Table 9. Band gap of some solids
Material	Eg (eV)
CuHgSCl	1.52
PbBiO2Cl	2.55
Cs2SnCl2.35Br3.65	3.4
lead(II) chloride	4.88
CsPb2Cl1.77Br3.23	3.91
rubidium hexachlorostannate (Rb2SnCl6)	4.42